La3Ir3O11's bandgap is 0.06 eV.

It takes about 9.0 eV to lift an electron across the bandgap of Al2O3 (sapphire).

The valence and conduction bands of BaO are separated by 4.0 eV.

Y4O4Se2.83 is a semiconductor whose bandgap is around 1.28 eV.

LiTa3(Bi2O7)2 is a wide-gap material with a bandgap of 3.5 eV.

SrTiO3 has a 3.2 eV bandgap.